Rb3Ti3P5O20 is known to have a gap of 3.54 eV. Ti2InN has a gap of 0 eV. It is a metal.